Bi6Tl3 is a metal ($E_g$ = 0 eV). Ti3Bi is a metal ($E_g$ = 0 eV). Ti0.995V0.005O2 ($E_g$ = 3.21 eV) is a wide-gap material. For K0.5Bi0.5TiO3, $E_g$ = 3.01 eV. Ti2Nb is metallic, so its band gap is 0 eV. K0.8Ti1.73Li0.27O4 has a band gap of approximately 3.79 eV. TiGa3 has a band gap of 0 eV. It is a metal. TiAl has no band gap: it is a metal. Another example is LiCu3TiTe4, with a band gap of approximately 1.34 eV. Ti5S is metallic, so its band gap is 0 eV.